Some typical values of the energy gap are 5.8 eV for HfO2, 2.3 eV for CuWO4, 2.3 eV for GeFe2O4 and 2.94 eV for Ba2In2O5.